Q: What unit cell has been measured for CuH4C3IN (Pcca, 293 K)?
A: a = 14.81 Å, b = 10.103 Å, c = 6.882 Å, 12.87 Å³ per atom.

Q: What unit cell has been measured for BaMnFeF7 (P21/c)?
A: 13.75 Å³ per atom.